Sr2InO3CuS exhibits a band gap of 2.29 eV. Rh2Sr is a metal, with no band gap. SrBi2Ta2O9 is a wide-gap material whose band gap is around 4.0 eV. The valence and conduction bands of SrLa4Ti4O15 are separated by 3.82 eV. The band gap of SrBi2O6 is 1.93 eV. SrSi2O2N2 possesses a band gap of about 5.88 eV. The band gap of BaSrZnWO6 is around 3.5 eV. Sr4Sc2O6Ni2P2 is a metal (E_g = 0 eV). Sr2ZnMoO6 (E_g = 2.7 eV) is a semiconductor. For SrB6, the band gap is 1.0 eV.